What is the band gap of Cs2PdBr6? It is 1.6 eV.

CsPbBrCl2's band gap is 2.88 eV.

The valence and conduction bands of Cd2Hg2Br2S2 are separated by around 2.41 eV.

The conduction band of CdSnSBr2 lies 2.72 eV above its valence band.

Consider CrSBr, which has a band gap of 1.5 eV.

AsSBr has a 2.5 eV band gap.

Cs3(Sb0.43Bi0.57)2Br9 ($E_g$ = 2.11 eV) is a semiconductor.

For HgIBr, $E_g$ = 2.7 eV.

For RbPb2Br4I, the band gap is 2.94 eV.

Consider Ag6PS5Br, which has a band gap of 1.95 eV.